Ce7Ni3
Bandgap: 0 eV

NiBr2
Bandgap: 3.5 eV

UNiGa
Bandgap: 0 eV

ScNi2B2C
Bandgap: 0 eV

NpNiSi2
Bandgap: 0 eV

ThNi2Al3
Bandgap: 0 eV

NiTe2
Bandgap: 0 eV

NiC2(SN)2
Bandgap: 2.5 eV

YNi2B2C
Bandgap: 0 eV

YbNi4As2
Bandgap: 0 eV